Experimental results

| formula | unit cell, measured |
|---|---|
| Co3Sn0.95In1.05S2 (R-3m) | a = 5.316 Å, c = 13.485 Å |
| Ba(GdTe2)2 (Pnma, 153 K) | a = 13.692 Å, b = 4.482 Å, c = 16.26 Å |
| Ce4MgOs (F-43m, powder) | a = 14.076 Å |
| NaCuTe (P4/nmm) | a = 4.38 Å, c = 7.11 Å, 22.73 Å³ per atom |
| BH5C3NF4 (P21/c, 173 K) | 9.79 Å³ per atom |
| ErRhIn (P-62m) | a = 7.465 Å, c = 3.84 Å |
| Na0.5Bi0.5TiO3 (R3c, 295 K) | a = 5.499 Å, c = 13.437 Å |
| Ba0.6K0.4Fe2As2 (I4/mmm, tetragonal ThCr2Si2-type, 300 K) | a = 3.911 Å, c = 13.339 Å |
| LiCoMnO4 (Fd-3m) | a = 8.058 Å |
| Ba3YB3O9 (P63cm) | a = 9.419 Å, c = 17.595 Å, 14.08 Å³ per atom |
| Nd4Re2O11 (P42/n) | a = 12.676 Å, c = 5.601 Å, 13.23 Å³ per atom |
| NaNb2PO8 (P21) | 13.29 Å³ per atom |
| LaCu6 (P21/c) | 15.26 Å³ per atom |
| C8H8Br2CdN2S2 (P-1, 298 K) | 13.79 Å³ per atom |
| Sc2BC2 (I4/mmm) | a = 3.326 Å, c = 10.674 Å |
| AlTeI7 (Pc) | 45.50 Å³ per atom |
| Mn0.6NiAl0.4 (Pm-3m) | a = 2.911 Å |
| Cs6W11O36 (R-3c) | a = 7.261 Å, c = 110.58 Å, 15.88 Å³ per atom |
| K2Ni(SeO3)2 (R-3m) | a = 5.487 Å, c = 18.472 Å |
| SrHg2 (P6/mmm) | a = 4.929 Å, c = 3.869 Å, 27.13 Å³ per atom |
| Na3WN3 (Cc, 293 K) | 15.37 Å³ per atom |
| CeB4 (P4/mbm) | a = 7.208 Å, c = 4.091 Å |
| Gd(IO3)3 (P21/c, 297 K) | c = 13.437 Å |
| BaYCuTe3 (Cmcm) | a = 4.401 Å, b = 14.706 Å, c = 11.287 Å, 30.44 Å³ per atom |
| Gd3Co3.25Al0.75 (Cmcm, 295 K) | a = 4.112 Å, b = 10.19 Å, c = 13.079 Å |
| CoSbS (Pbca, powder, orthorhombic Pbca) | a = 5.836 Å, b = 5.95 Å, c = 11.656 Å |
| Dy2O3 (Ia-3) | a = 10.63 Å, 15.01 Å³ per atom |
| Ba5Yb8Zn4O21 (I4/m) | a = 13.635 Å, c = 5.659 Å, 13.84 Å³ per atom |
| Fe4H6S3N8O8 (P-1, 123 K) | 13.59 Å³ per atom |
| TlInS2 (P63/mmc) | a = 3.81 Å, c = 14.91 Å, 23.43 Å³ per atom |
| Mn2BO4 (P21/c, powder, 295 K) | a = 3.244 Å |
| C5H6O7Y (P-1, 295 K) | 9.95 Å³ per atom |